| Compound | Eg (eV) |
|---|---|
| Zr75Rh25 | 0 |
| ZrAl2 | 0 |
| Ga3Zr | 0 |
| BaZr0.9999Bi0.0001O3 | 4.9 |
| Zr5Sb3 | 0 |
| ZrGeTe | 0 |